Going from Ba2ThCu2S5 to Ba2Cd2Cu2S5, the bandgap rises from 1.86 eV to 2.21 eV.

CuLaPbS3 (Eg = 1.5 eV) is a semiconductor.

YCuTe2 is known to have a bandgap of 0.6 eV.

The bandgap in EuCu2SnSe4 amounts to about 1.55 eV.

What is the bandgap of Cu2CdSnS4? It is 1.38 eV.

Cu2ZnSn0.3Ge0.7S4 is a semiconductor with a bandgap of approximately 1.98 eV.

With a bandgap of 1.9 eV, CuRhO2 is a semiconductor.

The valence and conduction bands of Cu2ZnSiSe4 are separated by 2.2 eV.

ZnCu1.6Ag0.4SnSe4 is known to have a bandgap of approximately 0.95 eV.